What is the bandgap of Nd4Se3O4? It is 1.87 eV.

Take the bandgap of Gd3Sc2Ga3O12 to be about 6.4 eV.

The accepted value for the bandgap of BaZr0.999Bi0.001O3 is approximately 4.9 eV.

For MgWO4, Eg = 4.06 eV.

Another example is Fe10Ti10O35, with a bandgap of around 2.5 eV.

The bandgap in Sr2Ni0.8Zn0.2TeO6 amounts to about 3.76 eV.